Some typical values of the band gap are 2.97 eV for titanyl fluoride (TiOF2) and 2.11 eV for EuAgSeF.